Reported measurements

composition & method & value [A] \\
\hline
NiH2SO5 (C2/c, 298 K): Length of the Ni-O bond to the water molecule that bridges the octahedral chains along [001] in C2/c NiSO4·H2O under 2.3 GPa of hydrostatic pressure (not uniaxial stress); it shortens from 2.105 A at 0.6 GPa and 2.115 A at ambient pressure & experiment & 2.088 \\
FePd3 (Pm-3m, polycrystal, 300 K): Cubic lattice constant of the ferromagnetic state at 300 K and zero pressure, from an equation-of-state fit to X-ray data up to 10 GPa (the same fit gives 3.792 A, 0.057 A smaller, for the high-pressure state that has lost its magnetic order) & experiment & 3.849 \\
AlB2 (P6/mmm, powder, 16 K): Al-B bond length at 16 K in the (0001) AlB2/MgB2 superlattice with one Al plane alternating with one Mg plane (n = 1, ordered MgAlB4) & experiment & 2.39 \\
V (Im-3m): Lattice constant of bcc vanadium saturated with Hf at 1200 C, expanded from 3.026 A for pure V (Hf content not analysed; the authors estimate about 1 at.% from this expansion) & experiment & 3.031 \\
P (R-3m, 295 K): Hexagonal in-plane lattice constant a of A7 phosphorus under 10.0 GPa of pressure at room temperature, measured on compression (smaller than the 3.434 A at 3.0 GPa) & experiment & 3.374 \\
MoP (P-6m2, powder): Lattice constant a under a quasi-hydrostatic pressure of 60.6 GPa at room temperature, still in the WC-type structure (down from 3.2259 A at ambient pressure) & experiment & 3.0012 \\
BaFeO3 (Pm-3m, powder, 1173 K): Cubic lattice constant at 900 degC in air of strongly oxygen-deficient BaFeO3-δ with 5% of the Fe replaced by In (it is rhombohedral at room temperature) & experiment & 4.1413 \\
FeSi (Pm-3m, film, (111) face): Approximate critical thickness for phase stability of CsCl-type FeSi films grown on Si(111): thicker films transform to epsilon-FeSi on annealing, while thinner ones keep the CsCl symmetry below 500 degC as their stoichiometry changes & experiment & 20 \\
CuWO4 (P-1, powder, pressure; setting, 295 K): Lattice constant a of triclinic CuWO4 compressed to 0.7 GPa (4.709 A at ambient pressure; setting with a about 4.7, b about 5.8 and c about 4.9 A) & experiment & 4.695 \\
Al (Fm-3m, film, 295 K): Nearest-neighbour Ti-Al distance around substitutional Ti in fcc Al with 15 at.% Ti, at room temperature (absolute bond length, +/- 0.005 A) & experiment & 2.8 \\
NaAlSi (P4/nmm, powder, 295 K): Lattice constant c under 0.25 GPa of hydrostatic pressure (compression on all axes, not biaxial strain), the lowest tabulated point of a run in which c shrinks as pressure rises & experiment & 7.4 \\
MnO2 (Pnma): Mean Mn-O bond length of MnO2 in the rutile structure (pyrolusite) at room conditions, against 1.8972 A in Pnma ramsdellite from the same specimen: 0.010 A shorter in rutile & experiment & 1.8871 \\
In2FeS4 (Fd-3m, powder): Cubic lattice constant of inverse-spinel FeIn2S4 in its paramagnetic state (Fe moments present but disordered, well above the 11.4 K magnetic transition); an absolute value, not a change & experiment & 10.613 \\
Al2O3 (R-3c, powder, 77 K): Mean Cr-O bond length in Cr2O3, the end of the Al2O3-Cr2O3 corundum series (all Al replaced), against a mean Al-O length of 1.915 A in pure Al2O3 & experiment & 1.98 \\
GaS (P63/mmc): (004) plane spacing, a quarter of the c axis, of GaS with 75% of its S replaced by Se; up from 3.87 A in undoped GaS & experiment & 3.95 \\
CaIrO3 (Cmcm, powder): Lattice constant b (Cmcm, across the layers) under 5.40 GPa at room temperature, down from 9.8816 Å at zero pressure & experiment & 9.7505 \\
NaAlSi (P4/nmm, powder, 295 K): Al-Si bond length under a pressure of 2.2 GPa at room temperature (absolute value; down from 2.5983 Å at 0.25 GPa) & experiment & 2.5635 \\
Fe (Fm-3m, film, (110) face): Spacing between (110) atomic layers inside an fcc Fe film held in slight biaxial tension in the (110) plane by pseudomorphic growth on Cu(110) (in-plane lattice that of Cu, misfit under about +1%). It equals the Cu substrate's layer spacing; approximate, because the film is faceted & experiment & 1.27 \\
SbSeI (Pnma, Pnam setting): Spacing of the (040) planes in the Pnam setting (a quarter of the longest axis, c in Pnma) when 25% of the Se in SbSeI is replaced with S; down from 2.606 A in pure SbSeI in the same study & experiment & 2.586 \\
CoSi (P213): Nearest Co-Co distance at room temperature with 15% of the Si in CoSi replaced by Ge; absolute length, +/-0.01 A, unchanged within error from pure CoSi (2.71 A) and from 2%, 5% and 10% Ge (2.71, 2.71, 2.70 A) & experiment & 2.71 \\
TiO2 (I41/amd, powder, 295 K): Distance from Zr on a Ti site to its four nearest Ti neighbours in anatase with 1 mol% Zr, longer than the matching Ti-Ti distance in pure anatase & experiment & 3.098 \\
Bi2TeSe2 (R-3m, powder): Lattice constant a (hexagonal axes) of rhombohedral Bi2Se2Te compressed to 3.4 GPa & experiment & 4.1343 \\
TiO2 (P42/mnm, powder): Shift of the distances from a Nb atom on a Ti site to its neighbours, relative to those around Ti in pure rutile (one EXAFS shift fitted over 1-6 A; positive means longer), at 0.08% Nb on the cation sites & experiment & 0.048 \\
C22H14 (P-1, powder): Lattice constant b (longer axis in the herringbone layer) of pentacene at 4.96 GPa hydrostatic pressure, down from 7.813 A at ambient pressure & experiment & 7.001 \\